| Material | $E_g$ (eV) |
|---|---|
| bismuth(I) iodide | 0.14 |
| bismuth titanium niobate (Bi3TiNbO9) | 3.1 |
| Bi2MoO6 | 2.7 |
| SiBiTe3 | 0.25 |